LaAl₂Ge₂ is a metal, with no band gap.

Consider dialuminum trisulfide, which has a band gap of about 4.1 eV.

ScAlAu₂ is a metallic conductor, and has no band gap.

What is the band gap of LuAl₃? It has none, as it is a metal.

Cadmium thioaluminate (CdAl₂S₄) is a wide-gap material whose band gap is 4.2 eV.

Os₄Al₁₃ is a metal, with no band gap.

For AlPtU, the band gap is zero.

How wide is the band gap in CuAl0.75Ga0.25O2? It's 3.17 eV.

The band gap of Ti₄AlN₃ is 0 eV, as it is metallic.

AlLa₃ is metallic, so its band gap is 0 eV.